BPS4 possesses a band gap of approximately 3.3 eV. NbRuB has a band gap of 0 eV. It is a metal. The accepted value for the band gap of YAl3(BO3)4 is about 7.5 eV. Take the band gap of Ca2BN2Cl to be 3.99 eV.